Measurements on H4C2O (P-1, 100 K) yield a unit cell of 9.0 Å³ per atom. By experiment, one obtains for BaV2Zn3H2O10 (R-3m, 293 K) a unit cell of a = 5.97 Å, c = 20.99 Å, 12.0 Å³ per atom. Measurements on USn3 (Pm-3m) yield a unit cell of a = 4.6 Å, 24.4 Å³ per atom. Measurements on Cs(FeSb)2 (I4/mmm) yield a unit cell of a = 4.07 Å, c = 14.84 Å. By experiment, one obtains for NdBr3 (Cmcm, powder) a unit cell of a = 4.11 Å, b = 12.66 Å, c = 9.16 Å. Measurements on AgErS2 (Fm-3m) yield a unit cell of a = 5.51 Å. By experiment, one obtains for ZnSnP0.5As1.5 (I-42d) a unit cell of a = 5.81 Å, c = 11.61 Å. By experiment, one obtains for Pr2Ga (Pnma) a unit cell of a = 6.69 Å, b = 5.19 Å, c = 9.71 Å, 28.1 Å³ per atom.